Calcium metatantalate (CaTa₂O₆)'s forbidden gap is approximately 4.0 eV. What is the forbidden gap of calcium hexaboride? It is 1.0 eV. What is the forbidden gap of CaNi₂As₂? It has none, as it is a metal. Dicalcium stannate (Ca₂SnO₄)'s forbidden gap is 5.05 eV. Ca₅C₆₀ is metallic, so its forbidden gap is 0 eV. Calcium niobium oxynitride is known to have a forbidden gap of approximately 2.0 eV.